Some typical values of the band-gap energy are 0.6 eV for AgTlTe2, 1.3 eV for CeTmS3, 0 eV for Tm(FeGe)2 and 0.3 eV for thulium monotelluride (TmTe).